compound & method & value [at.%] \\
\hline
TiCo2 (Fd-3m, polycrystal, 1073 K): Solubility limit of Y in cubic (C15) TiCo2 at 800 °C: the greatest Y content the phase takes up at equilibrium, in percent of all atoms (the site Y occupies is not stated) & experiment & 2.5 \\
Al3V (I4/mmm, 723 K): Solid solubility of Zn in Al3V at 450 °C (Zn as a percentage of all atoms in the Al3V phase), from the measured Al-V-Zn isothermal section & experiment & 9.2 \\
TaB (Cmcm, polycrystal): Approximate Ti content, substituting for Ta, at which CrB-type (Cmcm) TaB gives way to the high-temperature FeB-type (Pnma) monoboride in arc-melted alloys; in at.% of all atoms, boron included (about x = 0.2 in Ta1-xTixB) & experiment & 10 \\
MnNi (Pm-3m, polycrystal): Upper bound on the solubility of Pb, replacing Mn, in B2 NiMn annealed at 850 degC: less than this share of all atoms dissolves, and the rest separates as a Pb-rich phase & experiment & 1 \\
Te (P3121, powder): Upper bound on the solubility of Sb (stated jointly for As, Sb and Bi) in trigonal Te: the limit is at or below this content, and excess Sb precipitates as Sb2Te3 & experiment & 0.1 \\